Experimental results

| composition | value [mol% La2O3], experimental |
|---|---|
| Gd2O3 (C2/m): Solubility limit of La2O3 in monoclinic B-type Gd2O3 at 1900 °C (La on Gd sites, as mol% of all sesquioxide), from the La2O3-Gd2O3 phase diagram; the limit rises on cooling, and pure B-Gd2O3 is stable up to 2080 °C | 20 |
| Gd2O3 (C2/m): Solubility limit of La2O3 in monoclinic B-type Gd2O3 at 2020 °C (La on Gd sites, as mol% of all sesquioxide), from the La2O3-Gd2O3 phase diagram; the limit rises on cooling, and pure B-Gd2O3 is stable up to 2080 °C | 10 |